The accepted value for the forbidden gap of CuBiS2 is approximately 1.65 eV.

How wide is the forbidden gap in TaCuS3? It's about 1.24 eV.

For BaCuTeF, the forbidden gap is around 2.3 eV.

With a forbidden gap of approximately 1.32 eV, CuIn5Se8 is a semiconductor.

KHfCuS3 is a semiconductor whose forbidden gap is 1.7 eV.

The valence and conduction bands of Cu2ZnGeSe4 are separated by approximately 1.63 eV.

Take the forbidden gap of Cu2V2O7 to be 2.2 eV.

Another example is CuInS2, with a forbidden gap of 1.53 eV.

BaCu13 is metallic, so its forbidden gap is 0 eV.

What is the forbidden gap of Cu2GeS2.4Se0.6? It is about 1.57 eV.